RbNi2Se2 is a metallic conductor, and has no gap.

NdNiO3 has a 0.2 eV gap.

YNi5 is a metallic conductor, and has no gap.

Consider nickel(II) bromide, which has a gap of 3.5 eV.

CsNiI3 is a semiconductor. Its gap is 1.47 eV.

Li0.031Ni0.969O is characterized by a gap of 3.84 eV.